HgIn2S4 exhibits a band gap of 2.0 eV. Take the band gap of Ba3In2Cu2S2O5 to be around 1.77 eV. The band gap of InHg is 0 eV, as it is metallic. In is a metal, with no band gap.